Values from experiment

compound & method & value [nm3] \\
\hline
SrSnO3 (Pnma, powder): Volume of the orthorhombic unit cell (four formula units) of SrSnO3 with 10% of the Sn replaced by Fe; the volume itself, not a change & experiment & 0.261 \\